SnS0.8Se1.2
Band gap: 1.53 eV

ZnAl₂Se₄
Band gap: 3.5 eV

Hf₂Se₃S
Band gap: 1.35 eV

Fe₃Se₄
Band gap: 0 eV

TlInSe₂
Band gap: 1.21 eV

CsZnErSe₃
Band gap: 2.63 eV

Pb₃Se₂Br₂
Band gap: 1.48 eV

Pb0.91Ge0.09Se
Band gap: 0.28 eV

Zn0.25Mn0.75Ga2Se4
Band gap: 2.52 eV

Cu1.93Zn0.98Si1.03Se4
Band gap: 2.22 eV